composition & method & band gap [eV] \\
\hline
Sr3Sc2Cu2S2O5 (I4/mmm) & experiment & 3.1 \\
WS2 (P63/mmc, monolayer, localized electric force microscopy, 300 K) & experiment & 2.6 \\
BaS3 (P-421m, nanostructure, diffuse reflectance) & experiment & 2.5 \\
Fe2O3 (R-3c, film, corundum, UV-Vis-IR absorption, 300 K) & experiment & 2.1 \\